Cu₃DyS₃'s band gap is 1.6 eV. It takes about 2.66 eV to lift an electron across the band gap of DyV₂BiO₈. Dy₂Mo₂O₇ has a 0.17 eV band gap. Another example is CsCdDySe₃, with a band gap of approximately 2.57 eV.